Laboratory data

| formula | highest zone-centre phonon [cm⁻¹], measured |
|---|---|
| Ge0.83Sn0.17 (Fd-3m, diamond-structure random alloy) | 284.8 |
| SiO2 (P42/mnm) | 966.2 |
| BaFe12O19 (P63/mmc, film, M-type hexaferrite (magnetoplumbite)) | 720 |
| C3H5N (Pnma, 150 K) | 2990 |